Reported measurements

- CaF2 (Fm-3m, powder, 298 K): Pressure at which fluorite (Fm-3m) CaF2 starts to transform to the cotunnite (Pnma) phase on compression at room temperature in a helium medium (the two phases coexist up to 12.5 GPa; the onset rises to 10.4 GPa with no pressure medium; reversible with hysteresis): value (measured) 7.5 GPa
- InN (P63mc, 600 K): Pressure at which the rocksalt phase appears on compressing wurtzite InN at 600 K (pure wurtzite at 10 GPa, pure rocksalt at 14.5 GPa): value (measured) 11.5 GPa
- GeO2 (Pbcn, powder, 1600 K): Transition pressure between Pnnm (CaCl2-type) and Pbcn (alpha-PbO2-type) GeO2 on compression with laser heating near 1600 K: above it Pbcn is the majority phase and is judged the stable one, below it Pnnm prevails (Pbcn first appears at 41 GPa): value (measured) 44 GPa
- Bi2Se3 (R-3m, rhombohedral alpha): isostructural transition within R-3m: value (measured) 2.4 GPa
- TiO2 (Pnma): Resistance of the volume of cotunnite-type TiO2 to pressure, K0 = -V dP/dV extrapolated to zero pressure (positive: the cell shrinks), from a Birch-Murnaghan fit to quasi-hydrostatic compression up to about 70 GPa with V0 = 15.09 cm3/mol: value (measured) 309 GPa
- Ca2N (R-3m, powder, 295 K): Zero-pressure bulk modulus B0 = -V dP/dV of layered R-3m Ca2N, from a Birch fit to the fall of cell volume with pressure at room temperature (uncertainty 4 GPa): value (measured) 45 GPa
- Ti2CS (P63/mmc, powder): Pressure up to which the hexagonal structure was seen to persist at room temperature with no phase transition (the highest pressure reached, so a lower bound and not a transition pressure): value (measured) 47 GPa
- BeO (P63mc): Bulk modulus fitted to the fall in cell volume under hydrostatic pressure up to 5.0 GPa, with its pressure derivative K' fixed at 4: value (measured) 212 GPa
- InAs (F-43m, zinc blende): zinc blende to rock salt: value (measured) 7 GPa
- LaH10 (Fm-3m, powder, monoclinic C2/m to cubic Fm-3m): Fm-3m to C2/m structural transition, from the kink in Tc(p) and diffraction: value (measured) 135 GPa
- TiClO (Pmmn, powder, 295 K): Linear modulus (inverse linear compressibility) of the in-plane b axis of TiOCl (3.38 A, along the Ti chains) under hydrostatic pressure, not biaxial strain, in the orthorhombic phase below 9.5 GPa at room temperature, uncertainty 10 GPa; positive means the axis shortens under pressure: value (measured) 130 GPa
- AlH3 (R-3c): Shrinkage of the alpha-AlH3 cell volume under pressure (not biaxial strain), given as the zero-pressure bulk modulus K0 = -V dP/dV of an equation-of-state fit (K0' = 3.5) to high-pressure X-ray data; positive means the volume falls as pressure rises: value (measured) 42.3 GPa
- Li2O (Fm-3m, powder, 295 K): Pressure at which cubic antifluorite Li2O transforms to the orthorhombic anticotunnite (Pnma) phase on compression at room temperature (uncertainty 5 GPa; the reverse change occurs near 25 GPa on release): value (measured) 50 GPa
- Ce (Fm-3m, powder): Onset pressure of the transition from collapsed fcc alpha-Ce to Cmcm alpha'-Ce on slow compression at room temperature: value (measured) 5.14 GPa
- Co (Fm-3m, 298 K): Elastic constant c11 of cobalt in the hcp structure (hexagonal axes) at 298 K; fcc cobalt has c11 = 225 GPa in cubic axes: value (measured) 307.1 GPa
- CuSe (P63/mmc, powder): Pressure per unit fractional decrease of the cell volume, K0 = -V dP/dV at zero pressure, for CuSe compressed in a diamond anvil cell (pressure, not biaxial strain); third-order Birch-Murnaghan fit to room-temperature data up to 52 GPa, uncertainty 5.3 GPa; positive means the volume shrinks under pressure: value (measured) 96.9 GPa
- Sb2Te3 (R-3m, rhombohedral to high-pressure phase): first high-pressure transition: value (measured) 10.7 GPa
- PbTe (Pnma, powder, orthorhombic Pnma to CsCl-type, 293 K): onset of Pnma to CsCl-type (Pm-3m) transition: value (measured) 14.28 GPa
- FeSe2 (Pnnm): Zero-pressure bulk modulus K0 from a third-order Birch-Murnaghan fit (K0' fixed at 4.6) to the room-temperature volume under compression up to 46 GPa: value (measured) 114.1 GPa
- TaPbSe2 (P-6m2, powder, 295 K): Lowest pressure at which neutron diffraction at room temperature found P-6m2 PbTaSe2 transformed to the P63mc phase with a nearly doubled c axis; an upper bound on the transition pressure, as the sample was still P-6m2 at 0.06 GPa: value (measured) 0.26 GPa
- Mg2Si (Fm-3m, 295 K): Upper end of the pressure range (7 to 12.2 GPa) assigned to the Fm-3m to Pnma transition of Mg2Si on compression at room temperature, from discontinuities in electrical resistivity: value (measured) 12.2 GPa
- Au (Fm-3m, 295 K): Isothermal bulk modulus of fcc gold at zero pressure, K0 = -V dP/dV (positive: the volume shrinks under pressure), from its room-temperature compression curve to 70 GPa; uncertainty ±11 GPa: value (measured) 167 GPa
- NbC (Fm-3m, powder): Zero-pressure bulk modulus B0 = -V dP/dV of rock-salt NbC, fitted to the shrinkage of the cell volume under compression up to 38 GPa at room temperature (positive: volume falls as pressure rises): value (measured) 281 GPa
- ZnO (Fm-3m, film): Pressure at which wurtzite turns into rock salt on compression with 13% of Zn replaced by Mg; it falls almost linearly with Mg content from 9.5 GPa in pure ZnO, so Mg favours the rock-salt phase: value (measured) 7 GPa
- ZnO (P63mc, wurtzite (B4) to rocksalt (B1)): B4 to B1, tabulated experimental value: value (measured) 9.5 GPa
- Fe (Im-3m, 300 K): Shear modulus (Voigt average of measured single-crystal constants) of iron after the change from bcc to hcp (epsilon), under 24 GPa of pressure at 300 K; the value for the hcp phase itself, not a difference: value (measured) 169 GPa
- Ba(NiAs)2 (I4/mmm, powder, 300 K): Approximate pressure at 300 K at which the a lattice constant of tetragonal BaNi2As2 shows an inflection, turning from shrinking to expanding, taken as the onset of the collapsed tetragonal state: value (measured) 8 GPa
- Cd2Re2O7 (Fd-3m, cubic pyrochlore to rhombohedral, 300 K): cubic-rhombohedral transition with metal-nonmetal transition: value (measured) 14 GPa
- TlInTe2 (I4/mcm, powder): Hydrostatic pressure at which the axial ratio c/a against pressure changes slope, with no change of space group (a shrinks faster than c), room temperature: value (measured) 6 GPa
- LuVO4 (I41/amd, zircon): zircon to scheelite: value (measured) 8 GPa
- Ag2S (P212121, orthorhombic phase II to monoclinic phase III): P212121 (phase II) to P21/n (phase III): value (measured) 8.8 GPa
- In2Se3 (C2/m, beta' (monoclinic, layered)): beta' to beta structural transition, from abrupt shift of Ag(4) Raman mode: value (measured) 11.2 GPa